| compound | unit cell, experimental |
|---|---|
| Ba3Dy2O5Cl2 (I4/mmm, 200 K) | a = 4.41 Å, c = 24.74 Å |
| Zn3Ru (I4/mmm, 293 K) | a = 3.77 Å, c = 15.55 Å, 13.8 Å³ per atom |
| CaAu0.5Cu0.5As (P63/mmc, hexagonal) | a = 4.26 Å, c = 7.91 Å |